Cd0.9716Zn0.0284Te is a semiconductor whose band gap is 1.53 eV.

For ZnCdSe₂, Eg = 2.1 eV.

With a band gap of approximately 2.23 eV, Cd0.37Zn0.63Se is a semiconductor.

Cd0.95Be0.05Te is characterized by a band gap of approximately 1.64 eV.

Eg(MnCdTe₂) = 2.1 eV.

Cd0.97Be0.03Te (Eg = 1.61 eV) is a semiconductor.